Band-gap energy
- CuAlS2: 3.5 eV
- TaCuS3: 1.24 eV
- Cu2CdSiS4: 2.45 eV
- Cu3Cd2In3S8: 1.43 eV
- Cu3NbS3.2Se0.8: 2.43 eV
- CuNi(CN)4: 2.7 eV
- Au3Cu: 0 eV
- Li3CuO3: 0.88 eV
- YbCuAl: 0 eV
- EuErCuS3: 1.93 eV